Cu2GeS1.8Se1.2
Bandgap: 1.43 eV

CuGe₂P₃
Bandgap: 0.9 eV

Li₂CdGeS₄
Bandgap: 3.15 eV

Y₃Pt₄Ge₁₃
Bandgap: 0 eV

CoGeTe
Bandgap: 0.6 eV

Ge0.914Sn0.086
Bandgap: 0.59 eV

K₁₀Zn₄Ge₄S₁₇
Bandgap: 3.34 eV

Ge(SeO₃)₂
Bandgap: 5.27 eV

Cu0.665Ga0.635Ge0.36S2
Bandgap: 2.28 eV

Pb0.94Ge0.06Se
Bandgap: 0.28 eV